Consider PdSe, which has a bandgap of 0.2 eV.

ErPdSb has a 0.28 eV bandgap.